- AgCl (Fm-3m, 543 K): Solid solubility limit of PbCl2 in AgCl at 270 °C: the saturation concentration of Pb2+ on Ag sites (each compensated by a silver vacancy) in equilibrium with solid PbCl2: value (lab-measured) 0.63 mol% PbCl2